What is the bandgap of Ba₂La₂Zn(WO₆)₂? It is around 3.75 eV. Ba₃SiO is known to have a bandgap of about 0.62 eV.